| Material | Energy gap (eV) |
|---|---|
| Be₃Al₂Si₆O₁₈ | 8.9 |
| Ti0.9688V0.0312O2 | 3.22 |
| La₅Ti₂AgS₅O₇ | 2.2 |
| PrFeO₃ | 1.99 |
| Ba₈Al₂IrO₁₄ | 0.7 |
| Li0.062Ni0.938O | 3.89 |